Bandgap
- LiAg3(RuO3)2: 0.1 eV
- zinc rhodium oxide (ZnRh2O4): 2.2 eV